The accepted value for the band gap of KTiAsO₅ is 3.29 eV. The accepted value for the band gap of KSb₅S₈ is approximately 1.82 eV.